Reported measurements

[experimental] EuAl4 (I4/mmm, in a helical pattern, at 7 K, by resonant magnetic x-ray scattering, on a single crystal): magnetic order = antiferromagnetic
[experimental] Al4ErNi (Cmcm, of the Er moments, in an incommensurate, sinusoidally modulated pattern, for Er): magnetic order = antiferromagnetic